The band gap of Mg3(VO4)2 is 3.85 eV.

The band gap of trimagnesium diantimonide is 0.82 eV.

What is the band gap of MgZn2? It has none, as it is a metal.

The accepted value for the band gap of magnesium ditantalate is approximately 4.28 eV.

Take the band gap of magnesium dibromide to be 8.2 eV.

Mg0.27Zn0.73O is characterized by a band gap of approximately 3.92 eV.